Eg(BaZr0.96Fe0.04O3) = 3.4 eV.

Trivanadium pentoxide (V3O5)'s bandgap is about 0.62 eV.